CsPb2Cl1.77Br3.23 (Eg = 3.91 eV) is a wide-gap material. Going from Cu(OH)Cl to Cs2In2Cl6, the bandgap rises from 2.4 eV to 3.0 eV. What is the bandgap of Cs2SnCl5.11Br0.89? It is approximately 4.42 eV. CsTl0.9Cl3 is a semiconductor with a bandgap of 2.5 eV. The bandgap in copper(I) chloride amounts to 3.4 eV.